Measured properties

Q: What bulk modulus has been measured for Al0.89B2 (P6/mmm, 300 K)?
A: 170 GPa.

Task: give the experimental result for TiO2 (Pbcn, powder).
Answer: bulk modulus 258 GPa

Q: What bulk modulus has been measured for LaCoO3 (R-3c, 295 K)?
A: 122 GPa.

Task: give the experimental result for La2C3 (I-43d, powder, cubic Pu2C3-type, 300 K).
Answer: bulk modulus 89 GPa

Q: What bulk modulus has been measured for CoCu2SnSSe3 (I-42m, 97% dense, 295 K)?
A: 44.1 GPa.

Q: What bulk modulus has been measured for NaF (Fm-3m, 298 K)?
A: 48.3 GPa.

Q: What bulk modulus has been measured for CaZrF6 (Fm-3m, 300 K)?
A: 37 GPa.

Q: What bulk modulus has been measured for Fe4N (Pm-3m)?
A: 155 GPa.

Task: give the experimental result for Si3N3.71O0.22 (Fd-3m).
Answer: bulk modulus 303.4 GPa

Task: give the experimental result for Ir0.2Os0.8 (P63/mmc).
Answer: bulk modulus 420 GPa

Task: give the experimental result for Ir2P (Fm-3m, powder, cubic anti-fluorite (CaF2-type), 300 K).
Answer: bulk modulus 306 GPa

Task: give the experimental result for ThSb (Fm-3m).
Answer: bulk modulus 84 GPa